The valence and conduction bands of Rb₂MnP₂Se₆ are separated by about 2.41 eV. Consider CuP₂, which has a band gap of 1.55 eV. What is the band gap of GaAs0.4P0.6? It is around 2.1 eV. GaP has a band gap of about 2.26 eV. P₂Pd₃S₈ is known to have a band gap of 2.12 eV. The band gap of NaMnPO₄ is approximately 5.18 eV.